Gap
- MgSn(OH)6: 4.09 eV
- SnCu5: 0 eV
- HgSn: 0 eV
- KGaSnS4: 2.1 eV
- PdSn2: 0 eV
- stannous oxide: 0.7 eV